Values from experiment

- Zn0.86Be0.14Te (F-43m, zincblende): B0' at 0 GPa, Birch-Murnaghan fit: value (experimental) 4.05 1
- NbN (P63/mmc, ceramic, hexagonal epsilon-NbN, 300 K): pressure derivative of adiabatic bulk modulus: value (experimental) 3.81 1
- In (I4/mmm, powder, 78 K): axial ratio c/a of the face-centred tetragonal cell (1 for fcc) at 78 K, in In with 0.997 at.% Sn: value (experimental) 1.0861 1
- ZnSnP2 (I-42d, powder): Phosphorus position parameter u (0.25 = undisplaced) of nearly fully ordered chalcopyrite ZnSnP2, with refined Zn/Sn long-range order parameter 0.968 (1.6% antisite occupancy); it rises to 0.248 at order parameter 0.489: value (experimental) 0.234 1
- ZnGeAs2 (I-42d, polycrystal): Effective electron g factor of dilute Mn in ZnGeAs2, whose resonance pattern with Mn on 0.3% of the Zn sites (not Ge sites) shows high-spin Mn2+ with S = 5/2: value (experimental) 1.9972 1
- TiO2 (I41/amd, 298 K): Pressure derivative of the isothermal bulk modulus of anatase, dB/dP at zero pressure, from a Birch fit to hydrostatic data up to 4 GPa with B0 = 179 GPa (positive means it stiffens under pressure; uncertainty 1.0): value (experimental) 4.5 1
- ZrSiO4 (I41/amd): Higher of the two effective EPR g values of dilute Cr on a Si site in zircon (the Z centre, inferred to be Cr3+ with a large zero-field splitting): value (experimental) 3.9118 1
- CaTiO3 (Pnma, orthorhombic perovskite): K0', third-order Birch-Murnaghan fit up to 10 GPa: value (experimental) 6.6 1
- BaClF (P4/nmm, powder, along a, 295 K): Pressure derivative of the a-axis linear modulus Ba = -dP/dln(a) (positive: the axis stiffens under compression), from a Murnaghan-type fit up to about 21 GPa at room temperature with Ba = 132 GPa; uncertainty 5: value (experimental) 18 1
- LiF (Fm-3m, 295 K): Bridgman parameter g = -(d ln kappa / d ln V) at constant temperature, for the thermal conductivity kappa at room temperature under hydrostatic pressure up to 1 GPa (positive means that the conductivity rises as the crystal is compressed): value (experimental) 7.9 1
- BN (F-43m, zinc blende, 295 K): B0' from Vinet fit to measured P-V data, H2005 ruby scale: value (experimental) 3.62 1
- Ho2Si4N6C (P21/c, powder, monoclinic, pseudohexagonal cell): B', third-order Birch-Murnaghan fit up to 36 GPa: value (experimental) 5.1 1
- Ca3Ru2O7 (Cmc21, bilayer Ruddlesden-Popper, orthorhombic Bb2_1m): nu_bc = -eps_c/eps_b, out-of-plane, stress along b: value (experimental) 0.2 1
- Au (Fm-3m, 295 K): Pressure derivative of the isothermal bulk modulus of fcc gold at zero pressure, K0' = dK/dP (positive: it stiffens as it is compressed), from its room-temperature compression curve to 70 GPa; uncertainty ±0.8: value (experimental) 5.5 1
- DyMnO3 (Pnma, powder, orthorhombic perovskite, 300 K): B0' at room pressure, Murnaghan fit: value (experimental) 3.7 1
- Sr(AlSi)2 (P-3m1, powder, 300 K): Pressure derivative of the bulk modulus, B0' = dB/dP, of trigonal SrAl2Si2, from a Murnaghan fit to the measured cell volume against hydrostatic pressure at 300 K with B0 = 64 GPa (positive means stiffening under compression; uncertainty 1): value (experimental) 5 1
- ZnTe (F-43m): Magnitude of the photoelastic constant p12 of ZnTe at 633 nm (fairly near the gap): change in 1/n^2 for light polarised along a cube axis per unit strain along a perpendicular cube axis. The source prints no sign, so this gives the size only and not the direction: value (experimental) 0.094 1
- BaTiO3 (P63/mmc, in the basal plane): Relative dielectric constant perpendicular to c of the hexagonal (P63/mmc) polymorph of BaTiO3, the starting phase before any change to a perovskite form; approximate and nearly independent of temperature (an absolute value, not a difference): value (experimental) 70 1
- KFe2As2 (I4/mmm, powder, tetragonal ThCr2Si2-type, 300 K): K' from Murnaghan fit to V(P): value (experimental) 6.1 1
- Al2O3 (R-3c, 1873 K): ratio of the surface free energy of the (11-20) face to that of the (0001) face at 1600 °C: value (experimental) 1.12 1
- MnF2 (P42/mnm, along c): g factor along the c axis of a dilute Fe2+ impurity on the Mn site of antiferromagnetic MnF2 (0.04 mol% FeF2), from the linear splitting of its localized magnon line in fields up to 45 kG parallel to c; the spin-only value is 2: value (experimental) 2.3 1
- Xe (Fm-3m, 295 K): Axial ratio c/a of the hcp xenon formed from fcc under pressure, nearly constant from about 5 to 86 GPa at room temperature (ideal close packing, as in fcc, is 1.633): value (experimental) 1.631 1
- GaAs (F-43m, 298 K): Hydrostatic pressure derivative dc11/dP of the adiabatic elastic constant c11 at 25 °C (positive: stiffens under compression): value (experimental) 4.63 1
- AlPO4 (P3121): Mode Grüneisen parameter, -dln(frequency)/dln(volume), of the A1 soft Raman mode at 216 cm-1 in berlinite, from compression up to 12 GPa; positive means the mode stiffens under pressure (the shift is large and nonlinear): value (experimental) 3.45 1
- Zr (P63/mmc, polycrystal): Axial ratio c/a of hcp Zr with 50 at.% of the Zr replaced by Ti, the minimum across the Zr-Ti series, down from 1.594 in pure Zr (pure Ti: 1.587): value (experimental) 1.578 1
- CdTe (F-43m, 295 K): Pressure derivative dK/dP of the isothermal bulk modulus of zinc-blende CdTe at zero pressure and room temperature (positive: stiffens under compression); Murnaghan fit to diffraction data, with K0 = 43.7 GPa: value (experimental) 3.8 1
- Pt (Fm-3m, film): Gauge factor (ΔR/R)/ε of Pt film lines strained along one in-plane direction (not biaxially) by bending to 1% strain: relative change in electrical resistance per unit strain, including the change in dimensions; positive means that resistance rises under tension: value (experimental) 4.45 1
- AlN (P63mc): logarithmic volume derivative of the electronic dielectric constant (the squared long-wavelength refractive index), d ln ε∞ / d ln V, averaged over the ordinary and extraordinary rays, at room temperature, under hydrostatic pressure up to 8 GPa (positive: it falls on compression): value (experimental) 0.32 1
- YInO3 (P63cm, powder, 10 K): g factor, parallel to the trigonal-bipyramid axis, of the high-spin S = 5/2 Fe3+ dopant replacing 10% of In in hexagonal YInO3, at 10 K (the moment per Fe is g times S Bohr magnetons): value (experimental) 2.004 1
- KSrPO4 (Pnma, powder, orthorhombic): K0', third-order Birch-Murnaghan, data to 10 GPa: value (experimental) 7.2 1
- Au2S (Pn-3m, powder): Pressure derivative of the bulk modulus, dB/dP at zero pressure (positive: stiffens under hydrostatic compression), from a third-order Birch-Murnaghan fit over 1-10 GPa on compression in 4:1 methanol-ethanol at room temperature (B0 = 16.4 GPa): value (experimental) 8.4 1
- Y2O3 (Ia-3, powder): Pressure derivative of the bulk modulus, dB/dP at zero pressure, of cubic Y2O3 from volume data up to 12 GPa; positive means stiffening under pressure (uncertainty 0.3): value (experimental) 3.2 1